The gap of Cd3Se3O10 is 4.39 eV. It takes around 2.9 eV to lift an electron across the gap of Zn2In2O5.